The gap in In0.14Ga0.86Sb amounts to 0.55 eV.

Gd₃Ga₃Al₂O₁₂'s gap is 5.96 eV.

Ga0.2In0.8Sb is a narrow-gap material whose gap is 0.23 eV.

Nb₃Ga has no gap: it is a metal.

Gallium monosulfide has a gap of approximately 2.5 eV.

For Ir₂Ga₉, the gap is zero.

Consider Cu0.645Ga0.615Ge0.38S2, which has a gap of 2.28 eV.

CuGa0.75In0.25Se2 possesses a gap of 1.46 eV.

AgGaO₂ (β) possesses a gap of approximately 2.18 eV.

AgGaGe₂Se₆ possesses a gap of approximately 2.15 eV.